Another example is ZnGeAs2, with a gap of 1.15 eV.

For SrPt2As2, the gap is zero.

AsI3(S8)3's gap is approximately 2.31 eV.

What is the gap of As2O3? It is approximately 4.0 eV.

The valence and conduction bands of K2SnAs2S6 are separated by 1.89 eV.

The gap in PdPAs amounts to approximately 0.45 eV.

Th3As4 is a narrow-gap material with a gap of about 0.43 eV.

The gap of Ga0.6In0.4As is 0.9 eV.

AsI3 possesses a gap of 2.08 eV.

What is the gap of Ga0.25Al0.75As? It is 2.0 eV.